| Crystal | Eg (eV) |
|---|---|
| YCo2 | 0 |
| cobalt monoarsenide | 0 |
| LaCo9Si4 | 0 |
| UCo2 | 0 |